Ca3PbN is a metal (Eg = 0 eV). Take the band gap of PbTe0.65Se0.35 to be approximately 0.3 eV. Cs4PbCl6 is known to have a band gap of about 4.37 eV. YPd2Pb is a metal, with no band gap.